Take the bandgap of Cu2BaGeSe4 to be about 1.88 eV. La2SnSe5 has a bandgap of 1.65 eV. With a bandgap of approximately 2.02 eV, K4Hf3Se14 is a semiconductor. For AgBiSe2, the bandgap is 0.6 eV. Take the bandgap of MnSe to be 2.5 eV. Consider Gd1.05Sc0.95Se3, which has a bandgap of 1.2 eV.